Table 4. Band gap of some solids
Material	Eg (eV)
ErV2BiO8	2.63
Eu2Ga3Ir	0
EuV2BiO8	2.64
EuErCuS3	1.93
europium (Eu)	0
KEuSiS4	1.72